ErAgGe is a metallic conductor, and has no bandgap.

For Cs2TiAg2S4, Eg = 2.44 eV.